{"formula": "ZrZn2 (Fd-3m, polycrystal): Critical fraction x of Zr replaced by Nb in Zr1-xNbxZn2 at which the ferromagnetic Curie temperature and the spontaneous moment fall to zero; samples with more Nb (x = 0.09, 0.12, 0.14) are paramagnetic (uncertainty 0.002)", "source": "measured", "value [Nb atoms per Zr site]": 0.083}